Experimental results

In the laboratory, C10H14B2Cl4N2O4Pd (P-1, 100 K) shows a unit cell of 11.4 Å³ per atom.
In the laboratory, EuYCuSe3 (Pnma, powder) shows a unit cell of a = 10.57 Å, b = 4.08 Å, c = 13.4 Å.
According to lab measurements, NaAl0.74Fe0.26Si2O6 (C2/c) has a unit cell of a = 9.48 Å, b = 8.62 Å, c = 5.24 Å.
In the laboratory, H6C6BrNO2 (P21/c, 293 K) shows a unit cell of 11.3 Å³ per atom.
According to lab measurements, RuO2 (P42/mnm, powder, 295 K) has a unit cell of a = 4.49 Å, c = 3.11 Å.
In the laboratory, LiCu3TiS4 (P-43m, 293 K) shows a unit cell of a = 5.51 Å.
According to lab measurements, Na2HgO2 (I4/mmm) has a unit cell of a = 3.41 Å, c = 13.3 Å, 15.5 Å³ per atom.
In the laboratory, Cu2CdGeS0.2Se3.8 (I-42m) shows a unit cell of a = 5.74 Å, c = 11.03 Å.
According to lab measurements, CrSb (P63/mmc, 250 K) has a unit cell of a = 4.12 Å, c = 5.45 Å.
In the laboratory, Sn0.993Sb0.007S (Pnma, film) shows a unit cell of a = 11.19 Å, b = 3.99 Å, c = 4.3 Å.
In the laboratory, IrSbS (P213) shows a unit cell of a = 6.03 Å.
In the laboratory, Na2Fe2Se2O (I4/mmm, 295 K) shows a unit cell of c = 14.67 Å.
According to lab measurements, H12C5NClO (P21/c, 103 K) has a unit cell of 8.4 Å³ per atom.
According to lab measurements, SrTiN2 (P4/nmm, powder) has a unit cell of a = 3.88 Å, c = 7.7 Å.
In the laboratory, C3H3Cl (P-1, 226 K) shows a unit cell of 11.3 Å³ per atom.
According to lab measurements, KHg2 (Imma) has a unit cell of a = 5.16 Å, b = 8.1 Å, c = 8.77 Å, 30.5 Å³ per atom.
According to lab measurements, PtCoO2 (R-3m, delafossite 3R, hexagonal setting, 300 K) has a unit cell of c = 17.81 Å.
In the laboratory, MgMnGe (P4/nmm) shows a unit cell of a = 3.97 Å, c = 6.55 Å, 17.2 Å³ per atom.
According to lab measurements, Gd(Tl3Te2)3 (I4/m, polycrystal) has a unit cell of a = 8.87 Å, c = 13.03 Å.
According to lab measurements, La4PdO7 (C2/m) has a unit cell of a = 13.47 Å, b = 4.03 Å, c = 9.45 Å.
In the laboratory, C2H6Cl5TaTe (Cmc21, 100 K) shows a unit cell of b = 12 Å.
According to lab measurements, YPd2Pb (Fm-3m, powder) has a unit cell of a = 6.79 Å.
In the laboratory, Ca0.82Gd1.18CoO4 (Cmce) shows a unit cell of a = 5.24 Å, b = 11.76 Å, c = 5.3 Å.
In the laboratory, RbLiB4O7 (P212121, 293 K) shows a unit cell of a = 8.63 Å, b = 11.26 Å, c = 12.85 Å, 12.0 Å³ per atom.